{"formula": "MgCO3 (R-3c, calcite structure, 300 K): nu1 symmetric stretch, 1095 cm-1 Raman mode", "source": "measured", "value [cm-1/GPa]": 2.3}
{"formula": "Al2O3 (R-3c, powder): Pressure slope dω/dP of the A1g Raman mode at 645 cm-1; positive means the frequency rises with pressure", "source": "measured", "value [cm-1/GPa]": 3.481}
{"formula": "C10H8 (P21/c, 295 K): Pressure coefficient dν/dP of the intramolecular Raman mode at 1019.2 cm-1 (ambient); positive = stiffens under hydrostatic pressure", "source": "measured", "value [cm-1/GPa]": 2.3}
{"formula": "InN (P63mc, film, 295 K): Slope of the A1(TO) zone-centre phonon frequency (450.5 cm-1 at zero pressure) with hydrostatic pressure, linear fit below 8 GPa (positive: stiffens on compression)", "source": "measured", "value [cm-1/GPa]": 4.32}
{"formula": "C2H6O6 (P21/c, powder): Pressure slope dν/dP of the Raman water libration mode at 480 cm-1 in α-oxalic acid dihydrate, from ambient pressure to 2 GPa (phase I); positive means stiffening under compression", "source": "measured", "value [cm-1/GPa]": 14.22}
{"formula": "SiO2 (P3121): Initial (zero-pressure) slope of the frequency of the 464 cm-1 A1 Raman mode of alpha-quartz with hydrostatic pressure, at room temperature; positive means the mode stiffens on compression", "source": "measured", "value [cm-1/GPa]": 9.4}